Another example is Sr2GaSbO6, with a band gap of 3.83 eV. What is the band gap of K2HC3N3O3? It is about 4.94 eV.